| Material | Eg (eV) |
|---|---|
| InAs0.81P0.19 | 0.56 |
| YbFe4P12 | 0 |
| TlBiP2Se6 | 1.23 |
| gallium phosphide | 2.26 |